composition, source, unit cell
Hf5In4Rh2 (Pbam), measured, "a = 7.575 Å, b = 17.321 Å, c = 3.334 Å, 19.88 Å³ per atom"